Cs2SnBr4.25Cl1.75 has a bandgap of around 3.33 eV. For Pb5(VO4)3Cl, the bandgap is 2.99 eV.